Band gap
- BaTeO3 (P21/m): 3.7 eV
- BaCu3GaS4: 2.2 eV
- BaZnSnS4: 3.25 eV
- Ba3Sc2Cu2S2O5: 3.27 eV